Ba₄Ga₄SnSe₁₂ and CuAl0.5Ga0.5O2 have band gaps of 2.16 and 2.84 eV, respectively.

PuGa₃ is a metal, with no band gap.

GaHf₂ is metallic, so its band gap is 0 eV.